For CdSiO3, $E_g$ = 5.1 eV. Sn3O4 has a 2.9 eV band gap. U3F12(H2O) is a wide-gap material with a band gap of about 3.8 eV. The accepted value for the band gap of Zn2In2O5 is about 2.9 eV. What is the band gap of Bi3Re3O11? It has none, as it is a metal. Sr5Ta4O15 is characterized by a band gap of 4.75 eV. For Pr2TeO6, $E_g$ = 3.7 eV. The band gap is 3.9 eV in La4Ti3O12, against 3.16 eV in Co2GeO4. How wide is the band gap in Nd2O3? It's 4.6 eV.